Cd4P2Cl3's forbidden gap is 2.21 eV. P (black)'s forbidden gap is approximately 0.3 eV. Cs5P5Se12 has a wider forbidden gap (2.17 eV) than GaAs0.4P0.6 (2.1 eV).